AgFeSe₂ is characterized by a band gap of 0.23 eV.

AgInTe₂ possesses a band gap of 0.96 eV.

Sr₃Sc₂Ag₂Se₂O₅ possesses a band gap of about 2.4 eV.

$E_g$(KAg₃Se₂) = 1.0 eV.

AgPbSbS₃ has a band gap of around 1.5 eV.

The band gap in Ag₂SnSe₃ amounts to 0.81 eV.

The band gap of Ag₅Cd₈ is 0 eV, as it is metallic.

Take the band gap of AgBiI₄ to be 1.72 eV.

AgBi₂ is a metallic conductor, and has no band gap.

Consider AgYSiS₄, which has a band gap of 3.18 eV.